| Crystal | $E_g$ (eV) |
|---|---|
| K2Pb3C3O9F2 | 4.32 |
| MnC2(SN)2 | 4.2 |